The conduction band of AgGaTe2 lies approximately 1.32 eV above its valence band.

With an energy gap of around 2.42 eV, CsAgCdS2 is a semiconductor.